The valence and conduction bands of SnSe0.87S0.1I0.03 are separated by approximately 0.93 eV.

Going from PdPS to BaScCuS₃, the band gap rises from 1.4 eV to 2.06 eV.

The band gap of TlTaS₃ is approximately 0.78 eV.